| Crystal | $E_g$ (eV) |
|---|---|
| strontium pyrovanadate (Sr2V2O7) | 2.97 |
| Zn0.95Mg0.05O | 3.26 |
| neodymia | 4.6 |
| lutetium orthophosphate | 8.27 |
| Cu3O4V | 1.17 |
| iron oxychloride (FeOCl) | 1.9 |